For KAgCdS2, E_g = 1.92 eV. It takes approximately 1.53 eV to lift an electron across the gap of SnS0.83Se1.17. Ba4Ge3S9Cl2 is characterized by a gap of about 2.91 eV. What is the gap of Pb2GeS4? It is 2.29 eV.